Experimental results

[measured] SiC (P63mc, 4-layer polytype): Coefficient alpha in E_A = E_0 - alpha*N_A^(1/3) for the Al acceptor ionisation energy in 4H-SiC; positive means the level moves toward the valence band as the Al acceptor concentration N_A rises from 3e15 to 5.5e19 per cm3: value = 3.6 1e-5 meV cm